LaVSb3 has a band gap of 0 eV. It is a metal.

The valence and conduction bands of V5O9 are separated by approximately 0.2 eV.

V8C7 is metallic, so its band gap is 0 eV.

The accepted value for the band gap of GeV4S8 (F-43m) is 0.3 eV.